C22H14 (P-1) (Eg = 1.78 eV) is a semiconductor. The conduction band of SrAlSiH lies 0.63 eV above its valence band. How wide is the band gap in LiH3(SeO3)2? It's 4.9 eV. The valence and conduction bands of rubidium hydride (RbH) are separated by around 4.91 eV. NH4Be2BO3F2 is known to have a band gap of about 8.12 eV. The conduction band of lanthanum trihydride (LaH3) lies 1.87 eV above its valence band. For C18H10Cl2O2S2, the band gap is 2.08 eV. Titanium hydride has no band gap: it is a metal. Consider Ba1.724H2.447Cl, which has a band gap of 3.1 eV. What is the band gap of C16H24Cl4CuN2? It is 2.53 eV.